Table 4. Gap of some solids
Material	Eg (eV)
CuPd	0
Cu2CdGeS3.2Se0.8	1.88
Cu₂PHO₅	3.2
NaCu₅S₃	0.49
CuGe₂P₃	0.9
Cu0.7Zn0.3	0